Lead selenohypodiphosphate's band gap is about 1.88 eV.

KEuPSe₄'s band gap is 1.88 eV.